The energy gap in GaV4Se8 amounts to 0.17 eV. Cd2BiVO6's energy gap is 2.78 eV. The energy gap is 3.21 eV in Ti0.995V0.005O2, against 1.17 eV in Cu3O4V. E_g(LaVO4) = 3.5 eV. The energy gap of RbV3Sb5 is 0 eV, as it is metallic. How wide is the energy gap in Ti0.9532V0.0468O2? It's approximately 3.12 eV. The energy gap in UFe4P12 amounts to 0.05 eV. CoU6 has an energy gap of 0 eV. It is a metal. UPt2Ge2 is a metal, with no energy gap.